Reported measurements

- KSeCN (P21/c, powder): highest zone-centre phonon (experimental) 2074 cm⁻¹
- CsAgF3 (I4/mcm, powder, tetragonal distorted perovskite, 300 K): highest zone-centre phonon (experimental) 477 cm⁻¹
- Na2Ca2(CO3)3 (Amm2, 295 K): highest zone-centre phonon (experimental) 1513 cm⁻¹
- Ca2CuO3 (Immm, powder): highest zone-centre phonon (experimental) 670 cm⁻¹
- YbSbO4 (P21/c, powder, monoclinic, alpha-PrSbO4 type): highest zone-centre phonon (experimental) 746 cm⁻¹
- CrGeTe3 (R-3, rhombohedral layered, 100 K): highest zone-centre phonon (experimental) 296.6 cm⁻¹
- InAs0.934Sb0.066 (F-43m): highest zone-centre phonon (experimental) 214.3 cm⁻¹
- KAuSe2 (P4/mbm): highest zone-centre phonon (experimental) 231 cm⁻¹
- ZnHgC4(SN)4 (I-4, powder): highest zone-centre phonon (experimental) 2158 cm⁻¹
- Na5Er(WO4)4 (I41/a, powder): highest zone-centre phonon (experimental) 935 cm⁻¹
- CuI (F-43m, film, zinc blende (gamma), 300 K): highest zone-centre phonon (experimental) 120 cm⁻¹
- Nb12O29 (C2/m, powder, 295 K): highest zone-centre phonon (experimental) 985 cm⁻¹
- Te (P3221, film, 2.5 nm): highest zone-centre phonon (experimental) 147 cm⁻¹
- CaCuO2 (P4/mmm, film, infinite-layer, 300 K): highest zone-centre phonon (experimental) 573 cm⁻¹
- Cs2Hf0.992Re0.008Cl6 (Fm-3m): highest zone-centre phonon (experimental) 329.6 cm⁻¹
- VAg(PSe3)2 (C2, 295 K): highest zone-centre phonon (experimental) 511 cm⁻¹